Laboratory data

formula, source, value [A]
"RuSe2 (Pa-3, nanostructure): Stacking-axis lattice constant c (two layers per cell) of metastable trigonal prismatic (2H) RuSe2, in nanosheets holding both 2H and 1T phases; the stable form is cubic pyrite with a = 5.92 Å", measured, 12.58
"Nb3Sn (Pm-3n, polycrystal): Distance from a Ta dopant on the Nb site to its 8 Nb neighbours in adjacent chains, in Nb3Sn with 3.52 at.% Ta and 23.4 at.% Sn (that Nb-Nb distance in undoped Nb3Sn by the same method: 3.241 Å)", measured, 3.24
"LaRhO3 (Pnma, film, 12 nm): Out-of-plane pseudocubic lattice parameter with 50% of La replaced by Sr, in a film clamped in plane to SrTiO3 (3.905 A); up from 3.98 A in undoped LaRhO3", measured, 4
"K2SnCl6 (P4/mnc, P21/n setting): Measured lattice constant b of the monoclinic phase (No. 14) in the P21/n setting, stable below 255 K; temperature of measurement not stated", measured, 7.01
"ZnCu2SnSe4 (I-4, powder, 18 K): Approximate amount by which the average Ge-Se bond is shorter than the average Sn-Se bond in Cu2Zn(Sn1-xGex)Se4 alloys at 18 K, across the composition range (Sn-Se length minus Ge-Se length)", measured, 0.15
CoSi (P213): Nearest-neighbour Co-Ge bond length at Ge substituting for Si in CoSi0.85Ge0.15 (Co-Si is 2.33 A in undoped CoSi), measured, 2.41
"Sb (R-3m, powder, 295 K): Nearest-neighbour Sb-Sb distance (three bonds within a layer) under a hydrostatic pressure of 2.22 GPa; the value itself, not a change", measured, 2.895
"Na3YCl6 (P21/c, powder): Lattice constant c (hexagonal axes, Z = 3) of the rhombohedral R-3 polymorph of Na3YCl6, to which the monoclinic P21/c phase transforms", measured, 18.677
"YGa2 (P6/mmm, powder): Lattice constant c under a hydrostatic pressure of 4.4 GPa (4.094 A at zero pressure)", measured, 3.982
"MnS2 (Pa-3, powder, 10 K): Length of the longer cell axis (c) of MnS2 in the type-III antiferromagnetic state at 10 K, up from 6.0888214 A in the cubic paramagnet at 55 K (the change includes thermal contraction from 55 to 10 K)", measured, 6.0897
"AlN (P63mc, powder): Approximate c lattice constant of O-doped AlN powder, which stays almost unchanged as total oxygen rises from 0.84 to 1.67 wt% (about 2.2 to 4.3 O per 100 AlN), while a expands", measured, 4.9807
"WO3 (P21/c, nanostructure, (P21/n setting): Lattice constant c (P21/n setting) of monoclinic WO3 doped with Cu (nominal 1 wt% CuCl2 added in synthesis), down from 7.6729 A in the undoped sample", measured, 7.6659
"VSe2 (P-3m1, powder, 295 K): Lattice constant c of 1T-VSe2 at a hydrostatic pressure of 0.2 GPa, room temperature (lowest-pressure point of the compression run)", measured, 6.101
"NaFeF3 (Cmcm, along c): Lattice constant c of post-perovskite (Cmcm) NaFeF3 under a hydrostatic pressure of 12.0 GPa, measured on decompression; it is shorter than the 7.4587 A quoted for ambient pressure", measured, 7.12
"TiZnO3 (R-3, powder): Shorter of the two (Zn,Mg)-O bond lengths, averaged over Zn and Mg on the shared site, in ilmenite ZnTiO3 with 60% of the Zn replaced by Mg (absolute length; 2.053 A at 20% Mg)", measured, 2.024
"LuMn6Sn6 (P6/mmm, powder): lattice constant a of the crystal, which is antiferromagnetic below 395 K", measured, 5.5076
"Ga2O3 (C2/m, (100) face): Approximate inward displacement (toward the bulk, positive) of the topmost octahedral Ga atom from its bulk position at the B-terminated (100) surface", measured, 0.1
"AlB2 (P6/mmm, powder, 16 K): Mg-B bond length at 16 K in the (0001) AlB2/MgB2 superlattice with one Al plane alternating with one Mg plane (n = 1, ordered MgAlB4)", measured, 2.471
"Ca(FeAs)2 (I4/mmm, 10 K): Lattice constant c at 10 K in the collapsed tetragonal phase that CaFe2As2 enters on cooling when about 5.5% of its As is replaced by P (about 9% shorter than in the same crystal at room temperature)", measured, 10.67
"SnSe (Pnma, film): Cubic lattice constant of SnSe in the rocksalt structure (conventional cell of four formula units), stabilised by epitaxy in place of Pnma", measured, 5.99
"Al2SiO5 (P-1): Lattice constant a of kyanite at 4.56 GPa hydrostatic pressure, down from 7.1200 A at ambient pressure", measured, 7.0648
"Ni (Fm-3m, polycrystal): Distance from substitutional Mo to its second shell of Ni neighbours in fcc Ni with 5 at.% Mo (uncertainty 0.02 A); the same as in pure Ni within the error", measured, 3.51
"Th (Fm-3m, 1723 K): Cubic lattice constant of the high-temperature bcc (Im-3m) phase of Th at 1723 K and ambient pressure (the fcc phase has 5.0842 A at 298.15 K)", measured, 4.11
"VS2 (P-3m1, nanostructure): In-plane (110) lattice-plane spacing (half of a) of VS2 with 10% of the V replaced by Mo; undoped VS2 made the same way also gives 1.61 A, so no change at this precision", measured, 1.61